Experimental results

[measured] Sr2IrO4 (I41/acd, powder, 300 K): unit cell = a = 5.497 Å, c = 25.791 Å
[measured] Mg2SiO4 (Pnma, 296 K): unit cell = a = 10.193 Å, b = 5.977 Å, c = 4.752 Å, 10.34 Å³ per atom
[measured] NiCr2O4 (I41/amd, powder, body-centred tetragonal spinel, 300 K): unit cell = a = 5.84 Å, c = 8.423 Å
[measured] NbSiPd (Pnma, powder): unit cell = a = 6.43 Å, b = 3.767 Å, c = 7.444 Å
[measured] YbIn2Ni (Cmcm): unit cell = a = 4.307 Å, b = 10.33 Å, c = 7.581 Å, 21.08 Å³ per atom
[measured] (NH4)2NaGaF6 (Fm-3m): unit cell = a = 8.45 Å
[measured] YbNi4Cd (F-43m, 295 K): unit cell = a = 6.975 Å
[measured] MnTe (P63/mmc): unit cell = a = 4.15 Å, c = 6.76 Å, 25.20 Å³ per atom
[measured] NdH6C5O7 (P-1, 291 K): unit cell = 10.14 Å³ per atom
[measured] MgH2O2 (P-3m1): unit cell = a = 3.15 Å, c = 4.77 Å, 8.20 Å³ per atom
[measured] Y3Ru2In4 (P-6, powder): unit cell = a = 8.03 Å, c = 3.664 Å
[measured] HgC2N4H4Cl2 (P21/c, 298 K): unit cell = 14.27 Å³ per atom
[measured] EuPtCd (Pnma, powder): unit cell = a = 7.413 Å
[measured] Ce2In5Au3 (Pmn21): unit cell = a = 4.653 Å, b = 53.483 Å, c = 7.405 Å, 23.03 Å³ per atom
[measured] MgO (Fm-3m, 296 K): unit cell = a = 4.212 Å, 9.34 Å³ per atom
[measured] BaSrZr2O6 (Imma): unit cell = a = 5.886 Å, b = 8.294 Å, c = 5.89 Å
[measured] Si0.104Ge0.896O2 (P3121): unit cell = a = 4.975 Å, c = 5.606 Å
[measured] Ba0.83Ca0.17TiO3 (P4mm, ceramic, tetragonal perovskite, 300 K): unit cell = a = 3.987 Å, c = 4.003 Å
[measured] LiCoMnO4 (Fd-3m): unit cell = a = 8.075 Å
[measured] Fe3PO7 (R3m, powder, rhombohedral, hexagonal setting, 300 K): unit cell = a = 8.006 Å, c = 6.863 Å
[measured] NaFe2P2HO8 (P-1, 293 K): unit cell = 12.91 Å³ per atom
[measured] CaFe(SiO3)2 (C2/c, powder): unit cell = a = 9.851 Å, b = 9.021 Å, c = 5.252 Å
[measured] BaSbClO2 (Cmcm): unit cell = a = 5.849 Å, b = 12.793 Å, c = 5.514 Å, 20.63 Å³ per atom
[measured] BaLiBS3 (P21/c): unit cell = 21.44 Å³ per atom